Experimental results

NaF (Fm-3m, 298 K) was studied experimentally, and its Grüneisen parameter equals 1.51.
As measured, KF (Fm-3m, 295 K) is found to have a Grüneisen parameter of 1.52.
As measured, CaF2 (Fm-3m, 298 K) is found to have a Grüneisen parameter of 1.83.
As measured, Y (P63/mmc, 295 K) is found to have a Grüneisen parameter of 1.
CsCl (Pm-3m, 298 K) was studied experimentally, and its Grüneisen parameter equals 1.99.
As measured, RbF (Fm-3m, 298.15 K) is found to have a Grüneisen parameter of 1.41.
NaBr (Fm-3m, 298.15 K) was studied experimentally, and its Grüneisen parameter equals 1.56.
As measured, Sb2Te3 (R-3m, polycrystal, 295 K) is found to have a Grüneisen parameter of 1.7.